CrNbO₄
Band gap: 2.39 eV

Nb₃Se₅Cl₇
Band gap: 1.49 eV

HfNb
Band gap: 0 eV

LiNb0.75Ta0.25O3
Band gap: 4.1 eV

SbNbO₄
Band gap: 3.1 eV

Sr₂Nb₂O₇
Band gap: 3.9 eV